The conduction band of ScV0.1P0.9O4 lies 4.24 eV above its valence band. Consider silicon diphosphide, which has a bandgap of approximately 2.0 eV. Molybdenum diphosphide is a metallic conductor, and has no bandgap. What is the bandgap of LaIrP? It has none, as it is a metal. GaInP₂ has a 1.9 eV bandgap. The bandgap in As0.41P0.59 amounts to 0.19 eV.